ReO3 has no band gap: it is a metal. Li4WO5 has a band gap of approximately 4.0 eV.